Gap
- PdPAs: 0.45 eV
- Sn3PO4F3: 4.31 eV
- BiPO4 (P21/c): 3.85 eV
- Cd2P3I: 1.74 eV
- CuPS3: 2.2 eV
- Na0.3K0.7Ag2PS4: 2.89 eV
- As0.19P0.81: 0.2 eV
- Mo8P5: 0 eV
- PrFe4P12: 0 eV
- V2PO5: 0.48 eV